Mg2Si (Fm-3m, polycrystal): Slope of the polycrystal Young's modulus with Sn fraction x in Mg2Si1-xSnx (x from 0 to 1), from a fit to measurements, E = 116.5 GPa - 0.0234 GPa/K * T + c*x; negative means that replacing Si by Sn softens the material | experimental | value -32.032 GPa per unit x